For Ti3Co, the band gap is zero. It takes about 2.5 eV to lift an electron across the band gap of cobalt chromite (CoCr2O4). What is the band gap of cobalt diselenide (CoSe2)? It has none, as it is a metal. Co3In2S2 has no band gap: it is a metal. What is the band gap of LuCoC2? It has none, as it is a metal. Co2FeGa is a metal, with no band gap.